Some typical values of the energy gap are 0 eV for CsNi2Se2 and 2.2 eV for RbSmGeSe4.